Ba₂GdSbO₆ is a wide-gap material whose band gap is around 4.46 eV. Cu₂BaGeS₄ is a semiconductor with a band gap of 2.49 eV. Ba1.724H2.447Cl has a band gap of around 3.1 eV. Ba₂GdInSe₅ possesses a band gap of 2.24 eV. For BaCu₃GaS₄, the band gap is approximately 2.2 eV. With a band gap of around 3.54 eV, LiBa₂GaS₄ is a wide-gap material.